SbO₂ (E_g = 3.26 eV) is a wide-gap material.

ZnSb is a semiconductor. Its bandgap is around 0.56 eV.

The bandgap of Sn₂SbSe₂I₃ (1.22 eV) is narrower than that of KSbS₂ (1.67 eV).